WP
Bandgap: 0 eV

W3Si
Bandgap: 0 eV

WC
Bandgap: 0 eV

IrW3
Bandgap: 0 eV